CeRhIn5 is a metallic conductor, and has no band gap. The band gap of InMo3Se3 is 0 eV, as it is metallic.